It takes 1.0 eV to lift an electron across the band gap of MnSb₂S₄. MnSb₂Se₄ is characterized by a band gap of around 0.31 eV.